What is the energy gap of OsBe2? It has none, as it is a metal.

The energy gap of Cd0.99Be0.01Te is 1.53 eV.

The valence and conduction bands of BeO are separated by 10.6 eV.

ZrBe13 is a metallic conductor, and has no energy gap.

Ta3Be2 has an energy gap of 0 eV. It is a metal.

CeBe13 has no energy gap: it is a metal.

BaZnBO3F is an insulator. Its energy gap is 5.56 eV.

BaGe7P12 (E_g = 1.6 eV) is a semiconductor.

What is the energy gap of BaFe1.79Se3? It is 0.3 eV.

The energy gap of Ba(CuSe)2 is 1.63 eV.